Ag2Nb4O11 has an energy gap of approximately 3.1 eV. What is the energy gap of Ag6Ge10P12? It is approximately 0.76 eV. What is the energy gap of Ag2BaSnS4? It is around 1.88 eV. The conduction band of AgTlSe2 lies around 0.72 eV above its valence band. How wide is the energy gap in AgGaTe2? It's around 1.32 eV. ErAgGe has an energy gap of 0 eV. It is a metal. How wide is the energy gap in Ag6PS5Br? It's approximately 1.95 eV. For AgGaO2 (β), $E_g$ = 2.18 eV. Ag2HgSnS4 is a semiconductor with an energy gap of 1.38 eV. AgGaS2 is known to have an energy gap of about 2.7 eV.